Gap
- Pd1.5Te2: 0 eV
- EuPd₂Sb₂: 0 eV